Energy gap
- Cs2Ag2SnS4: 2.72 eV
- AgAlTe2: 2.27 eV
- AgF2: 2.2 eV
- Ag6HgSiSe6: 1.0 eV